LaRu4As12 is a metallic conductor, and has no forbidden gap.

RuSbTe has a 0.5 eV forbidden gap.

Sr(RuO3)2 is a narrow-gap material whose forbidden gap is 0.4 eV.

For Ru2Th, the forbidden gap is zero.

URuSn has no forbidden gap: it is a metal.

VRu has a forbidden gap of 0 eV. It is a metal.